Gap
- CsGaSe3: 2.17 eV
- GaAs0.2Sb0.8: 0.68 eV